Ta2Si is a metal ($E_g$ = 0 eV).

For Cu1.92Zn0.98Ge0.18Si0.85Se4, $E_g$ = 1.95 eV.

The accepted value for the bandgap of Cd4SiSe6 is around 1.95 eV.

YIr2Si2 is a metallic conductor, and has no bandgap.